What is the band gap of CePt5? It has none, as it is a metal. How wide is the band gap in Ce3Cl(SiS4)2? It's 2.77 eV. The band gap of Ce2PdIn8 is 0 eV, as it is metallic. Dicerium trisulfide (Ce2S3) exhibits a band gap of around 2.0 eV.